## KCl (Fm-3m): Elasto-optic constant p44 at 633 nm: change of the off-diagonal element of the inverse optical dielectric tensor per unit engineering shear strain in the cube axes (tensile strain positive)
Measured results
value: -0.026 1

## Li2O (Fm-3m, powder): Mode Grüneisen parameter (-dln(frequency)/dln(volume)) of the Raman-active T2g phonon of antifluorite Li2O under near-hydrostatic compression, not biaxial strain, evaluated at 50 GPa and room temperature, where the mode lies at 758 cm-1. Positive means the mode stiffens as the volume shrinks; uncertainty 0.1
Measured results
value: 1.3 1

## GdMnO3 (Pnma, powder, orthorhombic perovskite): B0' at room pressure, earlier experiment
Measured results
value: 3.5 1

## Mg (P63/mmc, polycrystal, 295 K): ratio of a polycrystal's electrical resistance at a nearly hydrostatic pressure of 10,000 kgf/cm2 (0.98 GPa) to that at 1 atm, at room temperature, not corrected for the change of the sample's dimensions
Measured results
value: 0.953 1

## Pd (Fm-3m): Pressure derivative of the bulk modulus of fcc Pd, B0' = dB/dP at zero pressure (positive means stiffening), from a Vinet fit to pressure-volume data for static compression in neon (V0 = 58.678 A^3 per cell, B0 = 189.3 GPa)
Measured results
value: 5.473 1

## BP (F-43m, powder, zinc blende, 300 K): B0', Murnaghan EOS fit
Measured results
value: 3.2 1

## CuI (F-43m, 120 K): Mode Grüneisen parameter of the zone-centre TO phonon at 120 K, -dln(frequency)/dln(V) (positive means the mode stiffens under pressure), from hydrostatic pressure shifts and a temperature-dependent bulk modulus from earlier work
Measured results
value: 2.3 1

## GaCuO2 (R-3m, 3-layer polytype): Isothermal mode Grüneisen parameter (B0/ω)(dω/dP) of the A1g Raman mode (729 cm-1) of delafossite CuGaO2, from its measured pressure shift; positive means stiffening under compression
Measured results
value: 1.29 1

## CaGeO3 (Pnma, orthorhombic GdFeO3-type perovskite, 300 K): K' from third-order Birch-Murnaghan
Measured results
value: 6.1 1

## NiCO3 (R-3c): Ratio of orbital to spin angular momentum, |l|/|s| (+/-0.2), of the ordered Ni moment in the canted antiferromagnetic state, in which Ni planes alternate in sign
Measured results
value: 0.3 1

## Te2Pd (P-3m1): Axial ratio c/a of PdTe2 under a pressure of 27 GPa, down from 1.27 at ambient pressure
Measured results
value: 1.24 1

## ThC0.95 (Fm-3m, powder, rock salt (B1), 300 K): B0', third-order Birch-Murnaghan fit, 1.2-53.2 GPa
Measured results
value: 4.6 1

## Ir (Fm-3m, powder, fcc, 300 K): B0', third-order Birch-Murnaghan fit
Measured results
value: 3.1 1

## MoN2 (R3m, powder, 300 K): B', third-order Birch-Murnaghan fit
Measured results
value: 8 1

## B6P (R-3m, powder): Anderson-Grüneisen parameter of B12P2, the isothermal derivative d ln(volume expansion coefficient)/d ln(volume), fitted to p-V-T data up to 26 GPa and 2600 K (positive: thermal expansion falls under compression)
Measured results
value: 6 1

## Mn5Si3 (P63/mcm, powder, 300 K): Fraction of the 4d (chain) metal sites occupied by Fe in Mn3Fe2Si3 (40% of Mn replaced by Fe; a random distribution would give 0.4)
Measured results
value: 0.752 1

## Mg0.8Fe0.2O (Fm-3m, cubic B1 (rocksalt), high-spin, 300 K): KT0' from Birch-Murnaghan fit below 40 GPa
Measured results
value: 4.4 1

## SrTaNO2 (I4/mcm, film, 20 nm): Pseudo-cubic axial ratio c/a (out-of-plane over in-plane) of a 20 nm SrTaO2N film biaxially compressed in the (001) plane to a = 3.98 Å (about -1.2% from the bulk pseudo-cubic 4.03 Å; negative is compressive). The out-of-plane constant expands to 4.08 Å; unstrained bulk has c/a of about 1.002
Measured results
value: 1.026 1

## Ba2IrO4 (I4/mmm, film, 10 nm): Effective Poisson ratio of a (001) epitaxial film, from its measured c-axis expansion of +0.8% under a biaxial, not uniaxial, in-plane strain of -3.0% (positive means that c lengthens as the plane is compressed)
Measured results
value: 0.12 1

## V (Im-3m, 300 K): Pressure derivative of the bulk modulus K' = dK/dP of vanadium at zero pressure (positive: stiffens under compression), from an AP2 equation-of-state fit to room-temperature volumes up to 118 GPa (K0 = 158.9 GPa; the fit spans the bcc phase and its slight rhombohedral distortion above 40 GPa)
Measured results
value: 3.58 1

## Zn2Mo3O8 (P63mc, powder, 200 K): Fraction of the octahedral (6-fold) Zn sites occupied by Mn when nominally half of all Zn is replaced by Mn (MnZnMo3O8, quenched from 1073 K); Mn prefers this site to the tetrahedral one
Measured results
value: 0.696 1

## Mg2Sn (Fm-3m): Mode Grüneisen parameter (-dln ω/dln V) of the Raman-active zone-centre F2g phonon of Mg2Sn under hydrostatic pressure; lower end of the quoted experimental range 0.9-1.34; positive means the mode stiffens on compression
Measured results
value: 0.9 1

## InP (F-43m, 295 K): Pressure derivative B0' = dB/dP of the bulk modulus of zinc-blende InP, from a third-order Birch-Murnaghan fit to its volume against pressure at room temperature (with B0 = 74 GPa); positive means stiffening under compression
Measured results
value: 3.9 1

## AlCuS2 (I-42d, along c): EPR g factor of the paramagnetic moment of a dilute Ti3+ (3d1, spin 1/2) dopant in CuAlS2, with the field parallel to the tetragonal axis (absolute value, not a shift; the free electron has 2.0023; Ti amount not stated)
Measured results
value: 1.9018 1